| Crystal | Gap (eV) |
|---|---|
| PrPt2B2C | 0 |
| PrRu4As12 | 0 |
| PrOs4Sb12 | 0 |
| Pr2Ru2O7 | 0.25 |
| Pr3WO6Cl3 | 3.34 |
| PrSF | 2.6 |